Y2O2Bi
Band gap: 0 eV

SrY2S4
Band gap: 3.1 eV

YCuOSe
Band gap: 2.58 eV

Y2AlGe3
Band gap: 0 eV